Bismuth nickel oxide (BiNiO3) is characterized by a band gap of approximately 1.1 eV.

Consider Gd2SeO2, which has a band gap of 3.6 eV.